The valence and conduction bands of vanadium tetrasulfide (VS₄) are separated by 1.0 eV.

YVSe₂O₈ (E_g = 2.7 eV) is a semiconductor.

V₂GeC is metallic, so its bandgap is 0 eV.

It takes approximately 0.07 eV to lift an electron across the bandgap of CaV₂O₄.

The bandgap of GaV₄Se₈ (0.17 eV) is narrower than that of calcium orthovanadate (Ca₃V₂O₈) (3.55 eV).

The bandgap of Cs₂LiVO₄ is 3.7 eV.

VN0.80 is a metal, with no bandgap.

Vanadium(IV) oxide (VO₂) has a bandgap of 0.65 eV.

The bandgap of lithium metavanadate is 3.1 eV.